The band gap is 2.14 eV for Pb3O4 and 3.8 eV for K2SrTa2O7.